formula	value (experimental) [K]
EuS (Fm-3m, polycrystal): Neel temperature (approximate) of rock-salt EuS0.08Se0.92, i.e. EuS with 92% of the S replaced by Se; the order is antiferromagnetic, of the NNSS (up-up-down-down (111) planes) type, rather than ferromagnetic as in S-richer alloys	4